Some typical values of the bandgap are 0 eV for Sn4Ir, 0 eV for Zr2Ir, 0 eV for GeIrLa, 0 eV for EuIr2Si2, 0 eV for IrMn3 and 0 eV for CaIrSi3.